[lab-measured] Hg4OF6 (P63mc): unit cell = a = 7.746 Å, c = 6.008 Å, 14.19 Å³ per atom
[lab-measured] KUVO7 (P21/c, 297 K): unit cell = 16.29 Å³ per atom
[lab-measured] SnS (Pnma, film): unit cell = a = 11.19 Å, b = 3.99 Å, c = 4.3 Å
[lab-measured] Ni2.72Fe0.28Co0.01Ge0.97S0.02 (Pm-3m): unit cell = a = 3.578 Å